composition & method & value [erg/cm2] \\
\hline
MgO (Fm-3m, (100) face): Surface energy of the MgO (100) cleavage face, from cleaving a single crystal in vacuum (energy cost per unit area of new surface, positive) & experiment & 1300 \\
CaO (Fm-3m, powder, 296 K): Total surface energy (surface enthalpy) of CaO at 23 °C, averaged over the faces exposed by a powder rather than for one face; positive means energy is needed to create the surface; uncertainty ±200 erg/cm2 & experiment & 1310 \\
CaF2 (Fm-3m, (111) face, 77 K): Surface energy of the CaF2 (111) face from quantitative cleavage at -196 C: energy cost per unit area of new surface relative to the bulk (positive = costs energy), the thick-slab limit & experiment & 450 \\
W (Im-3m, (100) face, 77 K): Approximate fracture surface energy of tungsten {100} planes at 77 K, from measured fracture stresses after allowing for plastic relaxation at the crack tip; energy cost per unit area of new surface, positive & experiment & 3000 \\
LiF (Fm-3m, (100) face): Reversible surface energy of the LiF {100} cleavage face: energy cost per unit area of new surface on a bulk crystal (thick-film limit), with the plastic dissipation separated out; uncertainty ±50 erg/cm2 & experiment & 480 \\